Experimental results

- Hf5Ge3 (P63/mcm, polycrystal): Solubility limit of Nb replacing Hf in Mn5Si3-type Hf5Ge3 at 897 °C: the solid solution runs from 0 up to this Nb content, in atomic percent of all atoms, with Ge fixed at 37.5 at.%: value (experimental) 42 at.% Nb
- Nb (Im-3m, 1781 K): Solubility limit of Fe in bcc Nb, given as the Nb content of the Fe-saturated solid solution in equilibrium with the mu phase and liquid at the 1781 K eutectic (the remaining 9.0 at.% is Fe): value (experimental) 91 at.% Nb
- Ti3Sn (P63/mmc, polycrystal, 973 K): Solubility limit of Nb in Ti3Sn at 700 °C, as a percentage of all atoms, from the Ti-Nb-Sn isothermal section (total dissolved Nb, not specifically Nb on Sn sites): value (experimental) 14.9 at.% Nb